With a band gap of around 1.99 eV, Zn0.33Cd0.67Se is a semiconductor.

AgBiSeO possesses a band gap of around 0.95 eV.

Another example is mercury chromium selenide (HgCr2Se4), with a band gap of around 0.84 eV.

How wide is the band gap in LaFS0.11Se0.89? It's around 2.23 eV.